Ti2InC is metallic, so its bandgap is 0 eV. Ti2GeC has no bandgap: it is a metal. What is the bandgap of MgTi2O5? It is about 3.6 eV. What is the bandgap of Sr0.93La0.07TiO3? It is approximately 3.15 eV.